| Compound | Bandgap (eV) |
|---|---|
| Ag2SO4 | 3.86 |
| Ag | 0 |
| Ag2PbGeS4 | 1.68 |
| Cs2AgF4 | 2.2 |
| Ag3AuSe2 | 0.9 |
| Ag2O | 1.2 |